Some typical values of the bandgap are 0.25 eV for Ag2GeTe3, 2.7 eV for Hg3Te2Br2, 0 eV for ThRh3 and 0.43 eV for Th3As4.